Er2S3 has a bandgap of around 2.58 eV. For HfS1.66Se0.34, the bandgap is 1.73 eV. Sn3Se5S is characterized by a bandgap of 1.41 eV. SrCdSnS4 (E_g = 2.05 eV) is a semiconductor. S (E_g = 2.6 eV) is a semiconductor. AgIn5S8 has a 1.8 eV bandgap.